Take the energy gap of Cs₂ZnGe₃S₈ to be 3.32 eV.

Cu₂BaGeSe₄ has a wider energy gap (1.88 eV) than Ca₆SiGeO₂ (0.84 eV).

K₂Hg₃Ge₂S₈'s energy gap is 2.7 eV.

The valence and conduction bands of Li0.8Zn0.2Ge1.8Ga0.2N3 are separated by 3.54 eV.

Bismuth orthogermanate (Bi₄Ge₃O₁₂) has a 4.1 eV energy gap.